NiTe2 is a metallic conductor, and has no bandgap.

La3Ni2B2N3 has no bandgap: it is a metal.